For Na2GeSe3, Eg = 2.6 eV. With a bandgap of about 1.73 eV, Hf3SeS5 is a semiconductor. Na4MgSi2Se6 is a semiconductor whose bandgap is around 2.85 eV. With a bandgap of 1.86 eV, ZnLa2Se4 is a semiconductor.